Values from experiment

Mn0.98Fe0.01Sn0.97Sc0.04B2O6 (R-3, at 589 nm, along c) was studied experimentally, and its refractive index equals 1.76. As measured, K2ZnS2O14H12 (P21/c, powder, at 589 nm, greatest principal value) is found to have a refractive index of 1.496. As measured, ZnWO4 (P2/c, at 2000 nm, greatest principal value) is found to have a refractive index of 2.2455. As measured, AlN (P63mc, film, 248 nm, at 632.8 nm, wurtzite, in the basal plane) is found to have a refractive index of 2.08. As measured, Si (Fd-3m, at 2140 nm, diamond) is found to have a refractive index of 3.441. As measured, BaTiSi3O9 (P-6c2, at 589 nm, in the basal plane) is found to have a refractive index of 1.756. Al1.04Fe0.01Cu0.01As0.96O4 (P3121, at 589 nm, along c) was studied experimentally, and its refractive index equals 1.608. As measured, CsGaTiO4 (Pbcm, at 589 nm, greatest principal value) is found to have a refractive index of 1.776. As measured, K2MgS2O14H12 (P21/c, powder, at 589 nm, least principal value) is found to have a refractive index of 1.46. CsCl (Pm-3m, powder, at 589 nm) was studied experimentally, and its refractive index equals 1.639. PbCO3 (Pnma, along b) was studied experimentally, and its refractive index equals 2.076. TiO2 (P42/mnm, at 589 nm, in the basal plane) was studied experimentally, and its refractive index equals 2.61. As measured, PbO (Pbcm) is found to have a refractive index of 2.61. TeO2 (P41212, for light of 1,060 nm polarised in the basal plane) was studied experimentally, and its refractive index equals 2.204. As measured, ZnSiAs2 (I-42d, at 2000 nm, in the basal plane) is found to have a refractive index of 3.2405. As measured, Ca2SiO4 (Pnma, powder, at 589 nm, middle principal value) is found to have a refractive index of 1.645. ZnSe (F-43m, polycrystal, at 600 nm, 293 K) was studied experimentally, and its refractive index equals 2.6138. As measured, N2H8TeCl6 (Fm-3m, powder, at 589 nm) is found to have a refractive index of 1.895. As measured, NaF (Fm-3m, at 589 nm) is found to have a refractive index of 1.326. As measured, KClO3 (P21/m, powder, at 589 nm, middle principal value) is found to have a refractive index of 1.516. As measured, KAlSi3O8 (P-1, at 589 nm, middle principal value) is found to have a refractive index of 1.518. NaBF4 (Cmcm, at 589 nm, greatest principal value) was studied experimentally, and its refractive index equals 1.3068. CaMg0.97Fe0.03SiO4 (Pnma, at 589 nm, greatest principal value) was studied experimentally, and its refractive index equals 1.655. Na2Ca2(CO3)3 (Amm2, at 589 nm, least principal value, 298 K) was studied experimentally, and its refractive index equals 1.531.